Ta₂Se is a metal (Eg = 0 eV).

CoTa₃S₆ has no forbidden gap: it is a metal.

CuTa₂O₆'s forbidden gap is 2.4 eV.

TaSe₃ is a metal (Eg = 0 eV).

CsTaN₂ has a forbidden gap of 2.2 eV.

The forbidden gap of BaTaO₂N is about 1.8 eV.